Experimental results

Task: give the experimental result for Zn0.96Na0.04O (P63mc, film, optical transmission).
Answer: band gap 3.2 eV